| Crystal | Eg (eV) |
|---|---|
| NiS2 | 0.27 |
| U6Ni | 0 |
| YNiGe3 | 0 |
| CaNi2 | 0 |
| Ni(HO)2 | 3.5 |
| NiZr2 | 0 |